LaTa3O9 has a band gap of about 3.87 eV. The band gap in La3TaO7 amounts to 4.6 eV. K7TaAs4 ($E_g$ = 1.8 eV) is a semiconductor. Another example is Sr2Ta2O7, with a band gap of 4.6 eV. The band gap of Ta3Pd3Te14 is 0 eV, as it is metallic. Ba5Ta4O15 exhibits a band gap of 3.9 eV.